The band gap is 7.42 eV for CsB3O5, 3.7 eV for Cs2LiVO4, 1.31 eV for Cs2Au2I6, 2.12 eV for CsZnHoTe3, 2.08 eV for CsPbPSe4, 2.78 eV for Cs3Bi2Br4.48Cl4.52, 4.1 eV for CsCdBr3, 1.99 eV for CsTaGeS5, 3.28 eV for Cs3Bi2Cl9 and 2.5 eV for Cs2Tl2Cl6.